For K₂ZnSe₂, $E_g$ = 3.4 eV.

K₂Au₄CdS₄ has a 2.79 eV energy gap.

With an energy gap of about 3.2 eV, K₃Li₂Nb₅O₁₅ is a wide-gap material.

KLaGeS₄ possesses an energy gap of around 3.4 eV.